La5Ti2CuS5O7 exhibits a band gap of around 1.9 eV.

DyMn2O5 is a semiconductor. Its band gap is 1.78 eV.

ScV0.2P0.8O4 exhibits a band gap of 4.18 eV.

Another example is Sr3GeOS4, with a band gap of about 4.1 eV.

The valence and conduction bands of Nd2SO2 are separated by around 4.28 eV.

E_g(CuCrO2) = 3.2 eV.

Consider Lu0.5Nd0.5VO4, which has a band gap of 3.65 eV.

Cr2O3's band gap is around 3.4 eV.

Zn0.5Mg0.5Ga2O4's band gap is around 4.75 eV.

For AgCNO, E_g = 4.0 eV.